Measured properties

composition	value (measured) [mol% GeO2]
GeO2 (P42/mnm): GeO2 content of the Si-rich rutile-type phase (stishovite) that forms from coesite and Si-saturated rutile-type GeO2 at 1200 °C and 9 GPa: the Si-rich edge of the rutile-type Ge1-xSixO2 miscibility gap (x = 0.82). The mutual solubility falls at higher pressure. A phase-equilibrium limit, not a mixing enthalpy	18